| Compound | E_g (eV) |
|---|---|
| Ca2CuO2Cl2 | 2.04 |
| Cu2ZnSiS4 | 3.04 |
| CuScO2 | 3.5 |
| CuAlBrCl3 | 4.39 |